Y₃Ru₄Ge₁₃ is a metallic conductor, and has no band gap.

The band gap of Sn₇Ru₃ is 0 eV, as it is metallic.

RuBi₃ has a band gap of 0 eV. It is a metal.

B₄Ru₄Y is a metal, with no band gap.